Table 8. Band gap of some solids
Material	Eg (eV)
cysteine	4.68
Sr5Nb4O15	4.04
CsZr0.5W1.5O6	3.5
cerous oxide (Ce2O3)	2.4
holmium niobate	4.93
ytterbium niobate (YbNbO4)	4.9
strontium hexaluminate (SrAl12O19)	7.6
sodium metabismuthate	2.6
C24H26N2O2S2	2.74
barium bismuth titanate	3.3